| compound | value [GPa], measured |
|---|---|
| SmNiO3 (P21/c, powder, distorted perovskite, monoclinic insulator to orthorhombic Pbnm metal, 300 K): insulator (charge disproportionated) to metal (Pbnm) at 300 K, from Ni K white line peak energy | 3.1 |
| BaClF (P4/nmm, powder, 295 K): Pressure at which tetragonal (P4/nmm) BaFCl begins to transform to a high-pressure phase on compression at room temperature, marked by new diffraction peaks | 21 |
| Ti (P63/mmc, 1293 K): Elastic constant C44 of Ti after the change from hcp to bcc (beta), at 1020 C; the bcc phase's own value, not a difference | 36 |
| Sb2Te3 (R-3m, rhombohedral to high-pressure phase): first high-pressure transition | 10.7 |